The forbidden gap is 4.1 eV for CsCdBr3, 2.81 eV for Cs2Hg3S4, 2.42 eV for CsSnBrCl2, 2.17 eV for Cs5P5Se12, 1.55 eV for CsCe2CuSe4 and 1.55 eV for Cs2FeAgCl6.